ScRh₂ has no band gap: it is a metal.

What is the band gap of PuRh₃? It has none, as it is a metal.

V₃Re₇ is a metal (Eg = 0 eV).

Re₂₄Sc₅ has no band gap: it is a metal.

The band gap of Re₃Si₅Y₂ is 0 eV, as it is metallic.

Re₆S₈Br₂'s band gap is 1.7 eV.

La₄Re₆O₁₉ has a band gap of 0 eV. It is a metal.

Rhenium (Re) has no band gap: it is a metal.

Al₆Re has a band gap of 0 eV. It is a metal.

Re₂Zr has a band gap of 0 eV. It is a metal.